| Crystal | Band gap (eV) |
|---|---|
| cadmium diarsenide (CdAs2) | 1.0 |
| CsCdCeSe3 | 2.4 |
| cadmium selenochromite (CdCr2Se4) | 1.3 |
| Cd2BiVO6 | 2.78 |
| cerium monoantimonide (CeSb) | 0 |
| CeTmS3 | 1.3 |
| CePd2Ga | 0 |
| cerium nitride (CeN) | 0 |
| Ce3Sb4Au3 | 0.07 |
| cerium(III) telluride | 1.2 |